The band gap is 2.71 eV in InI₃ (P21/c), against 1.38 eV in In₂FeS₄.

URhIn₅ is a metal (Eg = 0 eV).

In₂Se₃ (R3m) is known to have a band gap of around 1.35 eV.

InGaZn₉O₁₂ is a wide-gap material whose band gap is 3.02 eV.

Ba₂YInSe₅ is a semiconductor. Its band gap is about 2.31 eV.

The band gap in LiIn₂CuSe₄ amounts to 1.5 eV.

InTlSnS₄ is known to have a band gap of 1.8 eV.

The band gap of Ce₃PdIn₁₁ is 0 eV, as it is metallic.

CoIn₈Y₂ is a metallic conductor, and has no band gap.